CeSn₃ has no band gap: it is a metal.

For Li₂MnSn₃S₈, the band gap is about 1.28 eV.

The band gap in Sn₄Se₃S amounts to 0.94 eV.

Ge0.914Sn0.086 possesses a band gap of 0.59 eV.

Ba₂SnSe₃F₂ has a 2.49 eV band gap.

How wide is the band gap in AgGaSnSe₄? It's about 1.7 eV.